Table 2. Gap of some solids
Material	$E_g$ (eV)
Tl2GeS3	2.3
SrMnGe2O6	3.39
lithium metagermanate (Li2GeO3)	6.0
SrGe2O3S2	3.73
KLaGeS4	3.4
LaIrGe3	0